| Compound | Eg (eV) |
|---|---|
| MgNi3C | 0 |
| Ni3Bi2S2 | 0 |